Ba2Si5N8 has an energy gap of approximately 4.43 eV.

Ba4SiSb2Se11 is known to have an energy gap of about 1.43 eV.